composition	band gap (measured) [eV]
ZnSnP2 (I-42d, chalcopyrite, photoelectrochemical measurement)	1.64